When Ni2TiIn (Fm-3m, by high-temperature direct reaction calorimetry) is measured, the formation enthalpy is -114 kJ/mol.